[lab-measured] CdCr2Se4 (Fd-3m, at a low temperature, by SQUID magnetometry, on a polycrystal): net moment = 6 μB per formula unit
[lab-measured] Mn4N (Pm-3m, on a bulk sample): net moment = 1.1 μB per formula unit
[lab-measured] NiCr2O4 (I41/amd): net moment = 0.3 μB per formula unit
[lab-measured] Gd3Ni2 (C2/m, at 5 K, by magnetisation, on a polycrystal): net moment = 21 μB per formula unit
[lab-measured] Cr2CuTe4 (Fd-3m, roughly): net moment = 5 μB per formula unit
[lab-measured] MnP (Pnma, roughly, in the ferromagnetic phase, which becomes helical below 50 K): net moment = 1.3 μB per formula unit
[lab-measured] MnSi (P213, at 5 K, from the saturated magnetisation, on a single crystal): net moment = 0.4 μB per formula unit
[lab-measured] Co2TiGa (Fm-3m): net moment = 0.75 μB per formula unit
[lab-measured] TiCo2Si (Fm-3m, at 5 K, by SQUID magnetometry, on a polycrystal): net moment = 2 μB per formula unit